The bandgap is 1.72 eV for MnCd4Te5 and 2.67 eV for CsCdTbSe3.